YbAlB4 is metallic, so its band gap is 0 eV. Another example is KZn2BO3Br2, with a band gap of 5.93 eV. What is the band gap of LaNiBN? It has none, as it is a metal. Mn5SiB2 has a band gap of 0 eV. It is a metal.